GaN (P63mc, film, 295 K): Slope dEg/dx of the room-temperature band gap of wurtzite InxGa1-xN with the In fraction x on the Ga site, from a linear fit for x up to 0.25 (intercept 3.39 eV), with the measured gaps corrected to zero strain; negative means that In narrows the gap by measurement -> value -3.57 eV per unit x
InSb (F-43m): Linear slope dEg/dx of the band gap of In-rich AlxIn1-xSb with Al fraction x, in Eg(x) = Eg(0) + slope * x; positive means the gap widens as Al replaces In (uncertainty about 5%) by measurement -> value 2 eV per unit x